| Crystal | $E_g$ (eV) |
|---|---|
| cadmium germanium phosphide (CdGeP2) | 1.8 |
| ZnSnP2 (chalcopyrite) | 1.66 |
| In(PO3)3 | 5.6 |
| CrPS4 (C2) | 2.0 |
| CeZn3P3 | 0.37 |
| ZnSnP14 | 1.6 |
| InPS4 | 3.44 |
| aluminum monophosphide (AlP) | 2.45 |
| RbTiPO5 | 3.35 |
| Na3In2P3 | 1.27 |